What is the gap of LaCoGe3? It has none, as it is a metal. Ge2Pd2Yb is a metal (E_g = 0 eV).